Laboratory data

formula, source, linear thermal expansion coefficient [10⁻⁶/K]
"Am (P63/mmc, in the basal plane, 295 K)", measured, 7.5